Experiments find that Sb2Te3 (R-3m, polycrystal, 300 K) has a longitudinal speed of sound of 2.95 km/s.
Experiment gives B4C (R-3m, polycrystal) a longitudinal speed of sound of 14.04 km/s.
Experiments find that Au (Fm-3m, polycrystal) has a longitudinal speed of sound of 3.25 km/s.
Experiment gives BaSO4 (Pnma, from the elastic moduli and density) a longitudinal speed of sound of 4.37 km/s.
Experiments find that Mg3Sb2 (P-3m1, polycrystal) has a longitudinal speed of sound of 3.794 km/s.
Experiment gives Mn2GeO4 (Imma, polycrystal, 97.9% dense) a longitudinal speed of sound of 7.2 km/s.
Experiments find that NaAgGa6Te10 (R32, ceramic, filled beta-Mn type, NaAgGa6Te10 type, 298 K) has a longitudinal speed of sound of 2.72 km/s.
Experiments find that ZnSb (Pbca, polycrystal, 295 K) has a longitudinal speed of sound of 4.088 km/s.